For Tl4PbSe3, $E_g$ = 0.34 eV.

RbHgSbSe3 has a bandgap of 1.75 eV.

Silver selenite is a wide-gap material. Its bandgap is around 3.72 eV.

The bandgap in CsCdCeSe3 amounts to about 2.4 eV.

How wide is the bandgap in BiCuOS0.5Se0.5? It's 0.89 eV.

Fe2SiSe4 is characterized by a bandgap of 0.66 eV.

YMo6Se8 has a bandgap of 0 eV. It is a metal.

The bandgap is 2.3 eV in Li2In2GeSe6, against 1.83 eV in ZnSc2S2.8Se1.2.

Dineodymium triselenide is a semiconductor whose bandgap is 1.6 eV.